| formula | value [K per % Fe], experimental |
|---|---|
| MgB2 (P6/mmm, polycrystal): Approximate fall in the superconducting transition temperature of MgB2 for each 1% of the Mg replaced by Fe, linear up to 1.2% Fe (positive means a decrease; 38.8 K undoped) | 3 |